CdSnSCl2 is known to have a band gap of 2.87 eV. Cu2ZnSn0.8Si0.2Se4 (Eg = 1.3 eV) is a semiconductor.